Ba2Mg(BO2)6 has a wider energy gap (6.97 eV) than CaCuO2 (1.5 eV).

C30H38N2O2S2 has an energy gap of 2.52 eV.

GdAl3(BO3)4's energy gap is approximately 7.08 eV.

The energy gap is 3.84 eV in Sr2TaInO6, against 2.3 eV in CdFe2O4.

The conduction band of CuTaO3 lies about 2.23 eV above its valence band.

LaFePO is a metal, with no energy gap.

Take the energy gap of CaFe2O4 to be around 1.9 eV.

The conduction band of NiOOH lies around 1.75 eV above its valence band.